{"formula": "SrFe2As2 (I4/mmm, tetragonal to orthorhombic, 205 K): latent heat at the magnetostructural transition T0", "source": "lab-measured", "value [J/mol]": 200}
{"formula": "SiO2 (Fd-3m): Enthalpy of the transition from low cristobalite (P41212) to high cristobalite (Fd-3m), spread over about 500 to 540 K, per mole of SiO2; positive means the Fd-3m form lies higher (approximate)", "source": "lab-measured", "value [J/mol]": 1300}
{"formula": "CaO (Fm-3m): Ca-rich mixing enthalpy parameter A in H_mix = x(1-x)[A x + B(1-x)] for CaxSr1-xO, equal to the enthalpy of dissolving a mole of SrO in CaO at high dilution (positive is endothermic), from a fit to the measured miscibility gap", "source": "lab-measured", "value [J/mol]": 27040}
{"formula": "C (P63/mmc): Standard enthalpy difference between hexagonal graphite and cubic diamond at ambient pressure, H(graphite) minus H(diamond), per mole of carbon atoms; negative means graphite lies lower, so turning graphite into diamond absorbs 2150 J/mol (uncertainty 150 J/mol)", "source": "lab-measured", "value [J/mol]": -2150}